Table 5. Band gap of some solids
Material	E_g (eV)
Pr₃IrO₇	0.5
Ca₃Ir₄Sn₁₃	0
Ir₃Si₅	1.2
Ir₂Si₂Th	0
LaIr₅	0
Eu₂Ga₃Ir	0
iridium diphosphide (IrP₂)	1.1
EuIr₂	0
Ir₅Th	0
iridium(III) iodide (IrI₃)	1.49